| Compound | Eg (eV) |
|---|---|
| Na3Sn2ClF6 | 3.88 |
| lithium yttrium fluoride | 10.3 |
| BaFMgBi | 0.9 |
| CH6BF4N3 | 6.42 |
| LaS0.813Se0.187F | 2.53 |
| Sr2TiO3F2 | 3.36 |